C6H6 is known to have a band gap of 8.0 eV.

C10H8 is characterized by a band gap of 5.0 eV.

Another example is Ba1.764H2.529I, with a band gap of about 3.1 eV.

LuH2 has no band gap: it is a metal.

Bi2O2(BO2(OH)) has a wider band gap (2.85 eV) than LaH3 (1.87 eV).